Experimental results

AlTlF4 (I4/mcm, powder): Temperature of the improper ferroelastic octahedral-tilt transition in TlAlF4 between I4/mcm (stable above it) and monoclinic I2/a, i.e. C2/c (stable below it); a transition temperature, not an enthalpy | lab-measured | value 435 K
NbB2 (P6/mmm, polycrystal): Superconducting transition temperature (midpoint of the resistive drop) of NbB2 with 25% of the Nb replaced by Mo; pure NbB2 showed no superconductivity | lab-measured | value 5.88 K